Some typical values of the forbidden gap are 2.72 eV for CsPbBr1.5Cl1.5 and 0.16 eV for Pb0.94Sn0.06Se0.94Te0.06.